formula & method & value [1e-4 cm2/(s kbar)] \\
\hline
SiO2 (P3221, polycrystal, 295 K): Pressure derivative of the thermal diffusivity (not conductivity) of polycrystalline alpha-quartz, at room temperature, at pressures up to 33 kbar (positive: rises under compression) & experiment & 4.5 \\
SiO2 (P3121, along c, 295 K): Slope of the thermal diffusivity (not conductivity) of single-crystal alpha-quartz parallel to the c axis with quasi-hydrostatic pressure (not biaxial strain), at room temperature, up to 33 kbar; positive means the diffusivity rises under compression & experiment & 5.6 \\